The conduction band of LiAlB14 lies about 1.82 eV above its valence band. Strontium hexaluminate (SrAl12O19) has a band gap of approximately 7.6 eV. The band gap of AlOs is 0 eV, as it is metallic. Take the band gap of Al0.4Ga0.6Sb to be about 1.16 eV. CALGO (CaGdAlO4) is a wide-gap material with a band gap of approximately 4.5 eV. The band gap of aluminum arsenide (AlAs) is 2.16 eV. Ti2AlC is a metallic conductor, and has no band gap. How wide is the band gap in lithium aluminum selenide? It's around 3.6 eV. How wide is the band gap in copper aluminum diselenide (CuAlSe2)? It's 2.67 eV. Trinickel aluminide (Ni3Al) is a metal (E_g = 0 eV).